Measured properties

- MnCo2Si (Fm-3m, polycrystal, load 9.806 N): Vickers hardness (lab-measured) 7.91 GPa
- Ti3SiC2 (P63/mmc, polycrystal, load 20 N): Vickers hardness (lab-measured) 4.4 GPa
- Hf0.0092Mo0.9908 (Im-3m, load 9.81 N, 300 K): Vickers hardness (lab-measured) 1.86 GPa
- TaN0.927 (P-6m2, load 9.8 N): Vickers hardness (lab-measured) 26 GPa
- PbCO3 (Pnma, load 0.98 N): Vickers hardness (lab-measured) 1.37 GPa
- Pt0.948Zr0.052 (Fm-3m, load 9.81 N): Vickers hardness (lab-measured) 2.08 GPa
- Hf0.099Mo0.901 (Im-3m, load 9.81 N, 300 K): Vickers hardness (lab-measured) 4.41 GPa
- Cu2.00Ag0.01Hg0.82Cd0.01Zn0.21Sn0.92Ge0.04As0.03Sb0.01S3.94Se0.01 (I-42m, load 0.294 N): Vickers hardness (lab-measured) 2.65 GPa